What is the bandgap of In2Au? It has none, as it is a metal. How wide is the bandgap in Cs2Au2Br6? It's approximately 1.6 eV. What is the bandgap of Tl2Au4S3? It is 1.63 eV. AuTl2 is a metal, with no bandgap. Au2Bi is a metal (Eg = 0 eV). K2Au2SnS4 has a bandgap of 2.78 eV. PdAuScAl is a metallic conductor, and has no bandgap. The bandgap of AuMn is 0 eV, as it is metallic. La2Au3Sn6 has a bandgap of 0 eV. It is a metal. AuTeI exhibits a bandgap of 0.9 eV.